It takes about 3.06 eV to lift an electron across the band gap of Ti0.96Cu0.04O2. The accepted value for the band gap of KTiNbO₅ is 3.6 eV. Ti₆Sn₅ is a metallic conductor, and has no band gap. TiSe₂ is a narrow-gap material. Its band gap is 0.08 eV. TiRh is a metallic conductor, and has no band gap. La₄Ti₃O₁₂ is a wide-gap material. Its band gap is 3.9 eV.